Ga0.4In1.6Se3 is a semiconductor. Its band gap is around 2.04 eV.

For Fe₂GeS₄, the band gap is 1.36 eV.

For LaFe0.5Mo0.5O3, Eg = 2.03 eV.

FeP₄ is characterized by a band gap of around 0.32 eV.